| Compound | Forbidden gap (eV) |
|---|---|
| Fe₂GeS₄ | 1.36 |
| Fe | 0 |
| Ba₂FeSbS₅ | 0.95 |
| BaFe1.79Se3 | 0.3 |
| SrFe₄Sb₁₂ | 0 |
| Ni0.5Zn0.5Fe2O4 | 2.02 |